CsBiGeS4
Band gap: 2.28 eV

GeRh
Band gap: 0 eV

Pb0.97Ge0.03Se
Band gap: 0.25 eV

GeAs
Band gap: 0.8 eV

Na2In2GeS6
Band gap: 3.17 eV

Ag8GeS6
Band gap: 1.39 eV